Sr₂ScO₃CuSe
Bandgap: 2.95 eV

Cu2ZnSnS0.92Se3.08
Bandgap: 1.19 eV

PdSe
Bandgap: 0.2 eV

RhSe₂
Bandgap: 0.6 eV

SrZnSnSe₄
Bandgap: 2.14 eV

NbCu₃Se₄
Bandgap: 2.14 eV

LuMo₆Se₈
Bandgap: 0 eV

Cu1.1Al0.9Se1.9
Bandgap: 2.61 eV

Ru₂Si₃ (orthorhombic)
Bandgap: 1.08 eV

Y₄Si₃S₁₂
Bandgap: 2.5 eV